Ge0.946Sn0.054 and Cs2ZnGe3Te8 have bandgaps of 0.61 and 1.07 eV, respectively.